BiTeCl
Band gap: 0.7 eV

TaTe2
Band gap: 0 eV

HfGeTe4
Band gap: 0.6 eV

SrGa2Te4
Band gap: 0.93 eV